SrNdCuS₃ is a semiconductor with a bandgap of 1.94 eV.

SnS0.34Se1.66 possesses a bandgap of 1.41 eV.

NaSn0.5Mn0.5S2 is known to have a bandgap of 0.7 eV.

Take the bandgap of RbTaGeS₅ to be around 1.92 eV.

Ir₆In₃₂S₂₁ (E_g = 1.48 eV) is a semiconductor.

FeS is a narrow-gap material whose bandgap is 0.1 eV.